Table 3. Bandgap of some solids
Material	E_g (eV)
Bi0.3Sb1.7Te3	0.2
Eu(MgBi)₂	0.3
Ba3Sn0.87Bi2.13Se8	0.79
BiZn₂VO₆	2.4
AgPbBiTe₃	0.28
BiOBr0.375I0.625	1.76
C₂₄H₆₆N₆O₃Bi₃I₁₇	1.59
Zr₃Bi	0
Bi₂Mo₂O₉	3.1
bismuth tetroxide (BiO₂)	2.0